{"formula": "FeBiO3 (R3c, by neutron diffraction, on a single crystal)", "source": "lab-measured", "Néel temperature [K]": 639.6}
{"formula": "CsCoCl3 (P63/mmc, by neutron scattering)", "source": "lab-measured", "Néel temperature [K]": 20.8}
{"formula": "DyNiC2 (Amm2, of the Dy moments, by magnetic susceptibility, on a polycrystal, for Dy)", "source": "lab-measured", "Néel temperature [K]": 7.8}
{"formula": "TbGeRh (Pnma, by magnetic susceptibility, on a polycrystal)", "source": "lab-measured", "Néel temperature [K]": 24.3}
{"formula": "PrSi2Ni2 (I4/mmm, of the Pr moments, by neutron diffraction, on a single crystal, for Pr)", "source": "lab-measured", "Néel temperature [K]": 20}
{"formula": "GdGe3Ni (Cmmm, roughly, of the Gd moments, by AC calorimetry, on a single crystal, for Gd)", "source": "lab-measured", "Néel temperature [K]": 26}
{"formula": "NpSn3 (Pm-3m)", "source": "lab-measured", "Néel temperature [K]": 9.5}
{"formula": "NdPd3S4 (Pm-3n, from heat capacity and magnetic susceptibility)", "source": "lab-measured", "Néel temperature [K]": 2}
{"formula": "LiMnBO3 (P-6, by neutron diffraction)", "source": "lab-measured", "Néel temperature [K]": 28.5}
{"formula": "FeF3 (R-3c, by magnetic susceptibility, on a powder)", "source": "lab-measured", "Néel temperature [K]": 364.8}
{"formula": "SrMnO3 (P63/mmc, by magnetic susceptibility)", "source": "lab-measured", "Néel temperature [K]": 235}
{"formula": "Li2VSiO5 (P4/nmm, roughly, by heat capacity, on a polycrystal)", "source": "lab-measured", "Néel temperature [K]": 2.8}
{"formula": "Hg2Ru2O7 (Fd-3m, from the heat capacity)", "source": "lab-measured", "Néel temperature [K]": 108}
{"formula": "LaMnSbO (P4/nmm, by neutron diffraction, on a powder)", "source": "lab-measured", "Néel temperature [K]": 255}
{"formula": "Cr3H6KO14S2 (R-3m, by neutron diffraction, on a deuterated powder)", "source": "lab-measured", "Néel temperature [K]": 3.8}
{"formula": "Y2Ru2O7 (Fd-3m, by heat capacity and susceptibility)", "source": "lab-measured", "Néel temperature [K]": 77}
{"formula": "TbMnSi (Pnma, of the Mn moments, by susceptibility and neutron diffraction, on a powder, for Mn)", "source": "lab-measured", "Néel temperature [K]": 410}
{"formula": "KCoF3 (Pm-3m)", "source": "lab-measured", "Néel temperature [K]": 115}
{"formula": "Ca2Cr2O5 (Ima2, by neutron diffraction and magnetic susceptibility, on a powder)", "source": "lab-measured", "Néel temperature [K]": 220}
{"formula": "MnNb2O6 (Pbcn, by magnetic susceptibility, on a powder)", "source": "lab-measured", "Néel temperature [K]": 4.4}
{"formula": "PtPu (Cmcm, with ferromagnetic or perhaps ferrimagnetic order below 19 K)", "source": "lab-measured", "Néel temperature [K]": 44}
{"formula": "HoCo2Ge2 (I4/mmm, of the Ho moments, the upper of two close transitions, from the specific heat, on a single crystal, for Ho)", "source": "lab-measured", "Néel temperature [K]": 8.4}
{"formula": "Ge2Ni2Tb (I4/mmm, of the Tb moments, for Tb)", "source": "lab-measured", "Néel temperature [K]": 16.7}
{"formula": "Rh2SnU2 (P4/mbm)", "source": "lab-measured", "Néel temperature [K]": 25}